The accepted value for the bandgap of CuBaSiTe3 is about 1.65 eV.

Take the bandgap of silver(I) telluride to be around 0.06 eV.

PbFe2Te4 is a semiconductor whose bandgap is 0.55 eV.

The valence and conduction bands of Pr2TeO6 are separated by 3.7 eV.

How wide is the bandgap in ZnSe0.91Te0.09? It's 2.42 eV.

How wide is the bandgap in SnSe0.7Te0.3? It's about 0.64 eV.